Experimental results

formula	value (lab-measured) [at.% Rb]
RbP(HO2)2 (P21/m): Approximate upper limit of Rb on the alkali site for which (Cs,Rb)H2PO4 stays a monoclinic P21/m solid solution at ambient temperature; Cs-free RbH2PO4 is tetragonal there	80